CdO is a semiconductor whose band gap is 0.84 eV. For CdTeO3, the band gap is 3.9 eV. For CdAg2(PS3)2, the band gap is 2.49 eV. For Li3CaMnN3, the band gap is approximately 1.19 eV. CaTl3 has a band gap of 0 eV. It is a metal. CaPd2Bi2 is a metal (E_g = 0 eV).